| compound | value [mol%], experimental |
|---|---|
| Si2Mo (I4/mmm): Solid solubility limit of Cr in tetragonal (C11b) MoSi2, approximate, in alloys slowly cooled from 1473 K; more Cr than this forms a second phase | 1 |
| PbS (Fm-3m): Solid solubility limit of ZnS in rock-salt PbS at 1000 °C: the largest share of Pb replaced by Zn at equilibrium, in mol% ZnS | 1.5 |
| LiNbO3 (R3c): Solubility limit of Ru in LiNbO3: the approximate greatest Ru content taken up by single crystals pulled from a congruent melt | 0.2 |